[measured] C14H4Br10 (P-1, 273 K): unit cell = a = 7.86 Å, b = 7.97 Å, c = 9.12 Å
[measured] TlPdF3 (Pm-3m): unit cell = a = 4.3 Å
[measured] C6H8O5N5Cl (P-1, 298 K): unit cell = 11.6 Å³ per atom
[measured] Gd11Ni4In9 (Cmmm, polycrystal): unit cell = c = 3.66 Å
[measured] Ce12InPt7 (I4/mcm): unit cell = a = 12.1 Å, c = 14.54 Å, 26.6 Å³ per atom
[measured] Hg3S2Cl2 (I213): unit cell = a = 8.94 Å, 25.5 Å³ per atom
[measured] Er3Al5O12 (Ia-3d, 102 K): unit cell = a = 11.97 Å, 10.7 Å³ per atom
[measured] KYP4O12 (P21, 298 K): unit cell = 13.0 Å³ per atom
[measured] C4H12Al2B12Cl12 (P21/c, 100 K): unit cell = a = 8.91 Å, b = 10.45 Å, c = 14.03 Å
[measured] NiTe2O5 (Pnma): unit cell = a = 8.87 Å, b = 12.13 Å, c = 8.45 Å, 14.2 Å³ per atom
[measured] CoFe2O4 (Fd-3m, nanostructure): unit cell = a = 8.35 Å
[measured] SrCu2O3 (Cmmm, powder): unit cell = a = 3.93 Å, b = 11.56 Å, c = 3.49 Å
[measured] CdH4C6S2N4 (P21/m, 293 K): unit cell = 14.3 Å³ per atom
[measured] Yb7InCo4Ge12 (P4/m, 293 K): unit cell = a = 10.29 Å, c = 4.15 Å, 18.3 Å³ per atom
[measured] K3AlB8O15 (P21/c): unit cell = 13.7 Å³ per atom
[measured] NaAsF6 (R-3, powder): unit cell = a = 5.34 Å, c = 13.98 Å
[measured] C10H10Ru (Pnma, 292 K): unit cell = a = 7.11 Å, b = 8.97 Å, c = 12.78 Å, 9.7 Å³ per atom
[measured] GaN (F-43m): unit cell = a = 4.49 Å
[measured] Ca0.82Y0.18F2.18 (Fm-3m, 293 K): unit cell = a = 5.5 Å
[measured] MgVAgO4 (Pnma): unit cell = a = 9.43 Å, b = 6.75 Å, c = 5.34 Å
[measured] Rb2CoH12Se2O14 (P21/c, 293 K): unit cell = 11.7 Å³ per atom
[measured] AgMnO4 (P21/c): unit cell = a = 5.62 Å
[measured] Ca2B5H2ClO10 (P1, 297 K): unit cell = 10.2 Å³ per atom
[measured] La5In3Br (P63/mcm, 293 K): unit cell = a = 9.83 Å, c = 6.83 Å, 31.7 Å³ per atom